Table 3. Energy gap of some solids
Material	E_g (eV)
SrCdSnSe4	1.54
Mn0.5Cd0.5S	2.24
Zn0.33Cd0.67Se	1.99
CdGa2S4	3.44
Cd0.95Be0.05Te	1.64
Zn0.83Cd0.17Se	2.49
Cd0.56Mg0.44Se	2.7
Al2CdSe4	2.95
CsCdCeSe3	2.4
Cu2CdSiS4	2.45